| Compound | Band-gap energy (eV) |
|---|---|
| KSrCO₃F | 6.36 |
| CdF₂ | 8.0 |
| Ba₂InO₃F | 4.28 |
| MnF₂ | 9.0 |
| RbCdCO₃F | 5.35 |
| Ba₂SnSe₃F₂ | 2.49 |
| AlF₃ | 11.0 |
| Nb₃O₇F | 3.39 |
| Sr₂TiO₃F₂ | 3.36 |
| GaF₃ | 9.8 |